SnP₂S₆
Band gap: 2.3 eV

FeAsS
Band gap: 0.78 eV

As₂S₃
Band gap: 2.5 eV

K₃Sm(AsS₄)₂
Band gap: 2.2 eV